By experiment, one obtains for NiH8C6SN2O4 (Cmcm, 293 K) a unit cell of a = 6.48 Å, b = 7.22 Å, c = 16.61 Å, 8.8 Å³ per atom.
By experiment, one obtains for As2PbS4 (Pnma) a unit cell of a = 7.89 Å, b = 4.19 Å, c = 19.62 Å, 23.2 Å³ per atom.
Measurements on CeRhSb (Pnma) yield a unit cell of a = 7.42 Å, b = 4.62 Å, c = 7.86 Å.
By experiment, one obtains for FePt (P4/mmm) a unit cell of a = 2.72 Å, c = 3.72 Å.
Measurements on Sr2CuO3 (Immm, orthorhombic, linear Cu-O chains) yield a unit cell of a = 12.71 Å, b = 3.91 Å, c = 3.5 Å.
By experiment, one obtains for CuH20S2N2O14 (P21/c, 10 K) a unit cell of 8.7 Å³ per atom.
By experiment, one obtains for H6C2SO (P21/c, 2 K) a unit cell of 9.8 Å³ per atom.
Measurements on Ni3S2 (R32) yield a unit cell of a = 5.74 Å, c = 6.98 Å, 13.3 Å³ per atom.